| Crystal | $E_g$ (eV) |
|---|---|
| Zn3Pb3TeP2O14 | 4.9 |
| PbTe0.55Se0.35S0.1 | 0.32 |
| PbS3Ta | 0 |
| Pb0.83Sn0.17Se | 0.11 |
| PbSnF4 | 3.5 |
| Pd4Se | 0 |